Table 4. Gap of some solids
Material	E_g (eV)
CsCdGdSe3	2.6
cadmium monoxide (CdO)	0.84
CdYb2S4	2.5
ZnCd3O4	2.8